Some typical values of the band gap are 0 eV for CeIrAl4Si2, 0 eV for CaIrSi3, 0 eV for Be5Ir, 0 eV for IrCr3, 0.62 eV for distrontium iridium tetroxide, 0 eV for Sn4Ir, 0 eV for IrSi3Th, 0 eV for IrV2, 0 eV for UIr and 0 eV for CeIr2.